[measured] TaSi2 (P6422): unit cell = a = 4.781 Å, c = 6.567 Å